YVO4 is characterized by a gap of 3.7 eV. What is the gap of YTiO3? It is approximately 1.0 eV. The valence and conduction bands of SrY2O4 are separated by around 6.1 eV. The gap of BiSbYO4Cl is 2.35 eV. Ir4Si10Y5 has a gap of 0 eV. It is a metal. YPd2B2C is a metal ($E_g$ = 0 eV). Ba2YInSe5 is a semiconductor whose gap is 2.31 eV. Y2C3 has no gap: it is a metal. For Pt2Y, the gap is zero. Cs2LiYBr6 is an insulator. Its gap is 5.7 eV.